For Pr5Si3, the band gap is zero. What is the band gap of SiAs? It is around 1.45 eV. What is the band gap of SmCo9Si4? It has none, as it is a metal. Consider Y6Si2.5S14, which has a band gap of about 2.4 eV. OsSi (E_g = 0.34 eV) is a narrow-gap material. CeSi has a band gap of 0 eV. It is a metal. For Nb4NiSi, the band gap is zero. The band gap of Pt2Si2Y is 0 eV, as it is metallic. SiZr3 is a metal (E_g = 0 eV). Mn15Si26 has a band gap of approximately 0.7 eV.